Cu2BaSnSe3S
Band-gap energy: 1.55 eV

BaPrCuS3
Band-gap energy: 2.1 eV